Laboratory data

formula, source, optical gap [eV]
"MgO2 (Pa-3, nanostructure, UV-Vis absorption)", experimental, 4.41
"Cs2NaFeCl6 (Fm-3m, at 90 K, by optical absorption, on a single crystal)", experimental, 2.48
"MoSe2 (P63/mmc, nanostructure, 1 layer, photoluminescence, 8 K)", experimental, 1.63
"NdVO4 (I41/amd, at room temperature, by reflectance and optical absorption, on a single crystal)", experimental, 3.72
"Cs2SnCl6 (Fm-3m, powder, diffuse reflectance)", experimental, 4.53
"K3Th2Cu3S7 (Cmcm, at an unstated temperature, by optical spectroscopy)", experimental, 2.49
"WSe2 (P-6m2, film, 1 layer, micro-photoluminescence, 12 K)", experimental, 1.74
"Li2GePbS4 (I-42m, reported as an indirect gap, at an unstated temperature)", experimental, 2.41
"TiO2 (Pbcn, roughly, taken as an indirect gap, at an unstated temperature, by EELS and diffuse reflectance, on a nanocrystalline powder)", experimental, 3.18
"NaNbO3 (Pmc21, at an unstated temperature, from a diffuse-reflectance Tauc plot, on a powder)", experimental, 3.52
"TiClO (Pmmn, at an unstated temperature, by optical spectroscopy)", experimental, 2.0
"C22H22N2O2S2 (P21/c, diffuse reflectance)", experimental, 2.73
"SiP2 (Pbam, optical absorption, 300 K)", experimental, 1.89
"Cs3Bi2Br9 (P-3m1, powder, absorption edge)", experimental, 2.62
"Y2O3 (Ia-3, powder, cubic bixbyite, diffuse reflectance)", experimental, 5.71
C16H22Br6F2N2Sn (P-1), experimental, 2.58
"WSe2 (P63/mmc, few layer, 3 layers, 2H, photoluminescence, 300 K)", experimental, 1.46
"YH3 (P63cm, at room temperature, by optical transmission, on an epitaxial film)", experimental, 2.66
"Sb2O3 (Pccn, taking the transition as direct, at an unstated temperature, by diffuse reflectance, on a powder)", experimental, 3.32
"Sr0.388Ca0.582La0.03SnO3 (Pnma, film, Transmission and reflection)", experimental, 4.66
"Sn0.962Ta0.038O2 (P42/mnm, film, transmittance and reflectance)", experimental, 4.13
"Cs2AgBr2I (Pnma, powder, UV-vis spectrum)", experimental, 3.53
"Zn0.96Al0.04O (P63mc, doped, wurtzite, optical absorption, 300 K)", experimental, 3.53
"ZnO0.986F0.014 (P63mc, film, transmittance)", experimental, 3.35
"C16H8Cl2N2O2 (P21/c, film, 20 nm, UV-vis absorption)", experimental, 1.72
"YbAlO3 (Pnma, optical absorption edge, 295 K)", experimental, 5.0
"TaIrSn (F-43m, diffuse reflectance)", experimental, 2.4
"CsPb2Br5 (I4/mcm, powder, tetragonal layered, solid-state electronic absorption)", experimental, 3.54
"RbLaTa2O7 (P4/mmm, roughly, at an unstated temperature, from a Tauc plot, on a powder)", experimental, 3.88
"CsPb2Cl5 (I4/mcm, tetragonal layered, optical absorption)", experimental, 4.27
"HfGeTe4 (Cmc21, assuming an indirect gap, at room temperature, from a Tauc plot of absorption)", experimental, 0.6
"LaF3 (P-3c1, synchrotron VUV absorption edge, 295 K)", experimental, 10.1